Gap
- KBa₂Ta₃O₁₀: 3.5 eV
- KSnSb: 0.54 eV
- K₃WO₃F₃: 4.3 eV
- K₂BaP₂S₆: 4.1 eV